EuAuAs is metallic, so its band gap is 0 eV. LaNiAsO is metallic, so its band gap is 0 eV. ZnGeAs₂ (E_g = 1.15 eV) is a semiconductor. Another example is GaP0.2As0.8, with a band gap of about 1.65 eV. What is the band gap of Pb₁₉As₂₆S₅₈? It is 1.59 eV. Another example is As0.19P0.81, with a band gap of approximately 0.2 eV.